Values from experiment

| formula | value [1e-3 1/kbar], measured |
|---|---|
| NiS (P63/mmc): Measured volume compressibility of NiAs-type NiS, -(1/V) dV/dP; positive means the volume shrinks under pressure (temperature not stated) | 1.1 |